ScV0.4P0.6O4
Band gap: 3.61 eV

Ba₃Sc₂Ag₂Se₂O₅
Band gap: 2.58 eV